{"formula": "Li0.12CoO2 (R-3m)", "source": "experimental", "unit cell": "a = 2.821 Å, c = 27.13 Å"}
{"formula": "SrCu2Si2 (I4/mmm)", "source": "experimental", "unit cell": "c = 10 Å"}